Table 4. Band gap of some solids
Material	$E_g$ (eV)
cadmium silicon diarsenide (CdSiAs₂)	1.55
InAs0.66P0.34	0.7